- MnB (Pnma): saturation moment per atom (measured) 0.93 μB
- Mn1.6Fe1.4Sn (P63/mmc, 5 K): saturation moment per atom (measured) 1.262 μB
- LuFe2O4 (R-3m, charge-ordered layered rhombohedral-derived): saturation moment per atom (measured) 0.4143 μB
- Mn2Sb (P4/nmm, polycrystal): saturation moment per atom (measured) 0.553 μB